Table 2. Band gap of some solids
Material	$E_g$ (eV)
Cu2GeS1.2Se1.8	1.26
K2Cu2GeS4	2.3
BaCu2Ge0.3Sn0.7Se4	1.57
Cu3YTe3	0.72
Cu3LuS3	1.5
Cu6Si6O18	3.52
ScCuCa0.05O2	3.93
Ca2Cu6P5	0
copper(II) orthovanadate (Cu3V2O8)	2.0
BaCu13	0